Researchers measured Cu2O (Pn-3m, cuprite) and found that its hole mass is 0.575 m_e. Researchers measured GaSe (P63mc, film, 2 layers, in the basal plane) and found that its hole mass is 1.33 m_e. When WSe2 (P63/mmc, monolayer, 1H monolayer) is measured, the hole mass is 0.4 m_e. When ZnP2 (P21/c, along a) is measured, the hole mass is 4.27 m_e. Researchers measured Cu2O (Pn-3m, cuprite) and found that its hole mass is 0.66 m_e. Researchers measured YbMg2Bi2 (P-3m1) and found that its hole mass is 0.54 m_e. When PbSe (Fm-3m, longitudinal) is measured, the hole mass is 0.068 m_e. When InAs (F-43m, light holes) is measured, the hole mass is 0.027 m_e. When P (Cmce, black phosphorus, along c) is measured, the hole mass is 0.076 m_e. When P (Cmce, few layer, 4 layers, black phosphorus (puckered honeycomb layers), along c, 4.5 K) is measured, the hole mass is 0.18 m_e. Researchers measured SnSe (Pnma, orthorhombic Pnma (layered, black-phosphorus-like)) and found that its hole mass is 0.2 m_e. When SnSe (Pnma) is measured, the hole mass is 0.35 m_e. Researchers measured WSe2 (P63/mmc, monolayer) and found that its hole mass is 0.45 m_e.